Band gap
- EuAgSeF: 2.11 eV
- NdSF: 2.6 eV
- MgF2: 12.2 eV
- Hg3TaF6: 0 eV
- Nb3O7F: 3.39 eV
- CeSF: 2.08 eV